Some typical values of the band gap are 3.72 eV for Ag₂SeO₃ and 5.59 eV for Ba₃Y₄O₉.